compound, source, value [kJ/mol]
"TiO2 (P42/mnm, powder): Standard enthalpy of hydration of rutile, per mole of H2O: a water molecule from the gas fills one doubly charged oxygen vacancy and leaves two interstitial protons (hydroxide groups); negative = exothermic, uncertainty 16 kJ/mol; in 1 mol% Fe-doped material", experimental, -130